Some typical values of the band gap are 3.32 eV for Cs2ZnGe3S8, 1.66 eV for ZnSnP2 (chalcopyrite), 1.2 eV for FeZnMo3O8, 0 eV for Ce2Zn17, 2.71 eV for Na2ZnSn2S6, 4.5 eV for Zn3Ta2O8, 2.65 eV for Zn0.51Ga0.49N0.49O0.51, 3.16 eV for Li0.2Zn0.8Ge1.2Ga0.8N3, 3.42 eV for ZnAl2S4 and 1.5 eV for LaZnPO.